The band gap of Nb₃Rh is 0 eV, as it is metallic.

Gadolinium niobate's band gap is 4.93 eV.